For Rb₃Bi₂Br₉, the band gap is 2.62 eV.

What is the band gap of strontium bromide iodide? It is 5.7 eV.

For rubidium bromide, $E_g$ = 7.4 eV.

RbPb₂Cl₂Br₃ is known to have a band gap of 3.62 eV.

Scandium(III) bromide is a wide-gap material. Its band gap is 3.5 eV.

The band gap in Pb₇S₂Br₁₀ amounts to approximately 2.0 eV.